[measured] GaN (P63mc): change of the refractive index below the band gap per GPa of hydrostatic pressure, dn/dP (negative: the index falls): value = -0.7 × 10⁻² per GPa